Fe3Al is metallic, so its band gap is 0 eV.

For CuFe2Ge2, the band gap is zero.

MnFeCoGe is a metallic conductor, and has no band gap.

The conduction band of Fe10Ti10O35 lies about 2.5 eV above its valence band.

Y2Fe14B is a metallic conductor, and has no band gap.

CeSF's band gap is 2.08 eV.